Bandgap
- Na6Si3S8O: 3.57 eV
- SiO2: 9.0 eV
- Ni3Si: 0 eV
- Si3N4: 5.05 eV
- Sr2Si5N8: 4.68 eV
- Co3Si: 0 eV
- LuCu2Si2: 0 eV
- Ce3Cl(SiS4)2: 2.77 eV
- SiSbTe3: 0.6 eV
- TiSi2: 0 eV